It takes approximately 2.4 eV to lift an electron across the energy gap of KCuLa2S6.

The accepted value for the energy gap of PbTe0.45Se0.35S0.2 is 0.34 eV.

Co9S8 is metallic, so its energy gap is 0 eV.

What is the energy gap of EuScCuS3? It is 1.63 eV.

For TlNi2S2, the energy gap is zero.

SnS exhibits an energy gap of approximately 1.08 eV.